The forbidden gap in lithium iodate amounts to approximately 4.37 eV. The forbidden gap of Li4CdGe2S7 is 3.6 eV. LiGaGe2Se6 (Eg = 2.64 eV) is a semiconductor. Li2PbGeS4 (Eg = 2.41 eV) is a semiconductor. With a forbidden gap of about 4.16 eV, LiGe2N3 is a wide-gap material. Consider Li0.1Zn0.9Ge1.1Ga0.9N3, which has a forbidden gap of 3.1 eV.